FePd3 (Pm-3m, a preliminary value, reduced to 0 K, by neutron diffraction, on an ordered as-cast sample, for Fe) | measured | ordered moment 3 μB